Some typical values of the energy gap are 0 eV for UIn3, 0 eV for UIr, 0 eV for UNi2In and 0 eV for UPt3.